Strontium gallium sulfide has a 4.4 eV bandgap. GaInO₃ is a wide-gap material whose bandgap is 3.3 eV. Ga1.8In0.2O3 is a wide-gap material with a bandgap of 4.36 eV. The bandgap in cadmium selenogallate (CdGa₂Se₄) amounts to about 2.43 eV. $E_g$(cadmium gallium oxide) = 3.5 eV. GaPt is a metal, with no bandgap.